By experiment, one obtains for BaTiO3 (P4mm, along c, at room temperature, on a single crystal) an electric polarisation of 26 μC/cm².